Band gap
- Ti3Se4: 0 eV
- Ti0.77Ge0.23O2: 3.03 eV